Experimental results

composition, source, unit cell
"CoCO7N11H14 (I41md, 133 K)", experimental, "a = 7.89 Å, c = 19.12 Å, 8.8 Å³ per atom"
"YFeB4 (Pbam, polycrystal)", experimental, "a = 5.9 Å, b = 11.41 Å, c = 3.41 Å"
Fe2CuS3 (Pnma), experimental, "a = 6.23 Å, b = 11.12 Å, c = 6.47 Å, 18.7 Å³ per atom"
PdTe0.3Bi0.7 (P63/mmc), experimental, "a = 4.2 Å, c = 5.69 Å"
"Co3P2H16O16 (C2/m, powder, monoclinic Co3(PO4)2.8H2O)", experimental, "a = 10.02 Å, b = 13.32 Å, c = 4.67 Å"
YNi2 (Fd-3m), experimental, "a = 7.12 Å, 15.0 Å³ per atom"
Fe1.961Ni0.039O3 (R-3c), experimental, "a = 5.02 Å, c = 13.71 Å"
"SrH4Cl2O2 (C2/c, 2 K)", experimental, 13.2 Å³ per atom